Table 6. Band gap of some solids
Material	E_g (eV)
tetraindium tritelluride (In₄Te₃)	0.48
Ba₂InO₃F	4.28
V₃In	0
CdGaInS₄	2.58